| Crystal | Eg (eV) |
|---|---|
| manganese phosphorus trisulfide (MnPS3) | 3.0 |
| Li2MnO3 | 2.17 |
| manganese aluminum boride | 0 |
| copper manganese tin selenide | 0.88 |
| Mn3Pt | 0 |
| TbMn2O5 | 1.4 |
| manganese monoboride (MnB) | 0 |
| Mn15Si26 | 0.7 |
| PrMnO3 | 1.0 |
| MnP4 (C2/c) | 0.28 |